Experimental results

## Bi0.95Sb0.05 (R-3m, 295 K)
Measured results
unit cell: a = 4.52 Å, c = 11.81 Å

## CaCO3 (Ama2)
Measured results
unit cell: a = 8.49 Å, b = 6.39 Å, c = 4.5 Å, 12.2 Å³ per atom

## Cs4B9Se9 (P-1)
Measured results
unit cell: 26.5 Å³ per atom

## C14H18CoN2O5 (P1, 100 K)
Measured results
unit cell: 11.2 Å³ per atom

## SmAl7Au3 (R-3c)
Measured results
unit cell: a = 8.06 Å, c = 20.97 Å, 17.9 Å³ per atom

## NaH4IO2 (P-1, 100 K)
Measured results
unit cell: 15.2 Å³ per atom

## LaCuMg (P-62m)
Measured results
unit cell: a = 7.73 Å, c = 4.18 Å

## NiS1.48Se0.52 (Pa-3, 12 K)
Measured results
unit cell: a = 5.73 Å